Band gap
- CsAgTeS₃: 2.4 eV
- silver thioarsenite (Ag₃AsS₃): 2.0 eV
- silver dimolybdate: 2.63 eV
- AgTh₂: 0 eV
- Sr₃Sc₂Ag₂Se₂O₅: 2.4 eV
- AgIn₅Te₈ (alloy): 0.99 eV
- Ag₂CdSiS₄: 2.56 eV
- UAgCu₄: 0 eV
- silver(I) fluoride: 2.8 eV
- LiAg₃(RuO₃)₂: 0.1 eV